The accepted value for the bandgap of lanthanum oxybromide is 5.35 eV.

For LiIn(IO3)4, $E_g$ = 4.27 eV.

Praseodymium orthovanadate's bandgap is approximately 3.06 eV.

Take the bandgap of K3GeS3(OH)(H2O) to be around 3.7 eV.